LuAu has a band gap of 0 eV. It is a metal.

CsAu is a semiconductor whose band gap is 2.5 eV.